| Material | Forbidden gap (eV) |
|---|---|
| CsZnAgS₂ | 2.12 |
| AgBr0.75I0.25 | 2.45 |